Measured properties

BaFeO2F (Pm-3m, powder, cubic perovskite, for Fe, 4.2 K) | measured | ordered moment 3.9 μB